Table 4. Band-gap energy of some solids
Material	E_g (eV)
SrSiN2	4.2
BaSrTa2(NO2)2	1.95
(NH4)2PtI6	1.36
Mn3As2H26S8N10	2.46